Measured properties

formula, source, value [K]
"Mn2AlB2 (Cmmm, powder): Curie temperature (ferromagnetic order) with 90.4% of the Mn replaced by Fe", lab-measured, 264.6
"NiO (R-3m, film): Néel temperature (antiferromagnetic order) of NiO under biaxial tension in the cubic (001) plane, with in-plane 4.211 Å and out-of-plane 4.160 Å against 4.178 Å and 523 K in bulk. The authors attribute the drop to point defects as well as strain", lab-measured, 467
"Sm(MnSi)2 (I4/mmm): Ferromagnetic ordering temperature of the Sm sublattice with half of the Si replaced by Ge, down from 39 K for SmMn2Si2 in the same study", lab-measured, 37
"KCN (Pmmn, film, 1 layer, (001) face): Antiferroelectric ordering temperature (approximate) of the CN- dipoles in a one-monolayer KCN(001) film on KBr(001): on cooling, an apparently second-order transition from the disordered (1x1) phase to the ordered (1x2)/(2x1) phase", lab-measured, 97
"CuGeO3 (Pmma): Néel temperature of the antiferromagnetic order induced by replacing 5.2% of the Cu with Ni, where no spin-Peierls transition is seen (undoped CuGeO3 has no Néel order)", lab-measured, 3.25
"La(MnGe)2 (I4/mmm): Neel temperature (onset of antiferromagnetic order within the (001) Mn planes) of LaMn1.875Fe0.125Ge2, with 6.25% of the Mn replaced by Fe", lab-measured, 435
"SrAl4 (I4/mmm): Charge-density-wave ordering temperature of pure SrAl4 (no Al replaced by Ga, x = 0), the reference point for Ga substitution", lab-measured, 243
"Sr(FeAs)2 (I4/mmm): Néel temperature of antiferromagnetic spin-density-wave order in SrFe2As2 under 2.5 GPa of hydrostatic compression (not biaxial strain): about 160 K, lowered from 198 K at ambient pressure", lab-measured, 160
"TiTe2 (P-3m1, film, 1 layer): Ordering temperature of the (2 × 2) charge density wave in single-layer TiTe2 with no Se, the starting point of the Ti(Te,Se)2 series", lab-measured, 110
"MnCo2Ge (Fm-3m, polycrystal): Ferromagnetic Curie temperature with 60% of the Co replaced by Fe, Co0.8Fe1.2MnGe (down from 905 K without Fe)", lab-measured, 615
"FeRh (Pm-3m, film): Rise in the onset temperature of the antiferromagnetic-to-ferromagnetic transition on warming (from 352 K to 376 K) when an added average in-plane strain of -0.30% (compressive) is applied to a (001) film by switching the domains of its BaTiO3 substrate", lab-measured, 24
"Y(MnSn)6 (P6/mmm): Néel temperature with about one third of the Sn replaced by Ge (nominal YMn6Sn4Ge2), which orders directly into an incommensurate in-plane staggered spiral; YMn6Sn6 orders as a commensurate antiferromagnet at 345 K and becomes a spiral below 333 K", lab-measured, 345